| Crystal | $E_g$ (eV) |
|---|---|
| Cu₂I₂Se₆ | 1.95 |
| InI₃ (P21/c) | 2.71 |
| HgI | 2.37 |
| LaOI | 4.82 |
| Tl₆SeI₄ | 1.86 |
| TeI (α) | 1.32 |
| LiI | 6.1 |
| Bi₅O₇I | 2.59 |
| CsI₃ | 1.79 |
| K₂PtI₆ | 1.36 |